Reported measurements

As measured, Cs2SnSe3 (C2/m) is found to have a unit cell of 41.20 Å³ per atom. Eu0.93K0.07Mn2As2 (P-3m1, doped, trigonal CaAl2Si2-type, 300 K) was studied experimentally, and its unit cell equals a = 4.284 Å, c = 7.236 Å. V0.82Al0.18 (Im-3m) was studied experimentally, and its unit cell equals a = 3.052 Å. Ca13Ge22Au50 (Im-3, 293 K) was studied experimentally, and its unit cell equals a = 14.67 Å, 18.57 Å³ per atom. As measured, ZnGa2O3.78N0.22 (Fd-3m) is found to have a unit cell of a = 8.34 Å. CsCN3O6 (P21/c, 163 K) was studied experimentally, and its unit cell equals 14.37 Å³ per atom. As measured, ZrVF6 (Fm-3m) is found to have a unit cell of a = 8.121 Å, 16.74 Å³ per atom. As measured, PtF4 (Fdd2, 293 K) is found to have a unit cell of a = 9.284 Å, b = 9.59 Å, c = 5.712 Å, 12.71 Å³ per atom. Sr2Cu(OH)6 (P21/c, powder, monoclinic, P21/b setting) was studied experimentally, and its unit cell equals a = 8.08 Å, b = 9.76 Å. CsYZnSe3 (Cmcm, 153 K) was studied experimentally, and its unit cell equals a = 4.141 Å, b = 15.815 Å, c = 10.928 Å, 29.82 Å³ per atom. TlGeI3 (Pnma) was studied experimentally, and its unit cell equals a = 10.066 Å, b = 4.414 Å, c = 16.359 Å. CsNiBr3 (P63/mmc, 100 K) was studied experimentally, and its unit cell equals a = 7.431 Å, c = 6.202 Å, 29.66 Å³ per atom. La7Ni16 (I-42m) was studied experimentally, and its unit cell equals a = 7.355 Å, c = 14.51 Å, 17.06 Å³ per atom. As measured, NaH3C3N3O3Cl (P63/mmc, powder) is found to have a unit cell of a = 7.681 Å, c = 6.366 Å. AlAsO4 (I-4) was studied experimentally, and its unit cell equals a = 4.9 Å, c = 6.64 Å, 13.29 Å³ per atom. NaH12RuC4S2Cl4O2 (P21/c, 120 K) was studied experimentally, and its unit cell equals 12.60 Å³ per atom.